Reported measurements

formula	value (measured) [kbar]
ReO3 (Pm-3m, powder): Pressure at which cubic Pm-3m ReO3, on compression, begins its sequence of transitions to phases with rotated ReO6 octahedra (condensation of M3 phonons)	5
NiS2 (Pa-3, pyrite): bulk insulator-to-metal transition under pressure	46